BaSn₂S₅ possesses a band gap of 2.35 eV.

The band gap of BaTeO₃ (P21/m) is about 3.7 eV.

The band gap is 1.98 eV in BaHgSnSe₄, against 1.96 eV in BaGdCuSe₃.

Ba₂Sb₂O₂S₃ is known to have a band gap of 2.78 eV.

Ba₂ScSbO₆ is a wide-gap material. Its band gap is approximately 4.2 eV.